Re0.77Mo0.23 (P63/mmc, McMillan) was studied experimentally, and its electron–phonon coupling constant equals 0.77.